Band gap
- BeS: 5.5 eV
- Li2Mg2Ge2S6: 3.18 eV
- RuS1.95: 1.36 eV
- CsGaSnS4: 3.02 eV
- C24H26N2O2S2: 2.74 eV
- NiS: 0.15 eV
- Li2ZnSnS4: 2.87 eV
- Ga2Sn2S5: 2.14 eV
- Nd2SO2: 4.28 eV
- Pb4(BO3)2SO4: 3.65 eV